The conduction band of ZrSe₂ lies about 1.2 eV above its valence band.

Ba₂CoO₂Ag₂Se₂ exhibits a bandgap of around 1.49 eV.

BiSeBr has a bandgap of around 1.5 eV.

PdSe₂ (Eg = 0.4 eV) is a narrow-gap material.